For LaCl3, Eg = 7.0 eV. What is the bandgap of Ca2CuO2Cl2? It is approximately 2.04 eV. With a bandgap of about 2.79 eV, LaBi2ClO4 is a semiconductor. The conduction band of Ca2BN2Cl lies 3.99 eV above its valence band. The valence and conduction bands of CuCl are separated by 3.4 eV. CsSnCl3 has a 2.8 eV bandgap.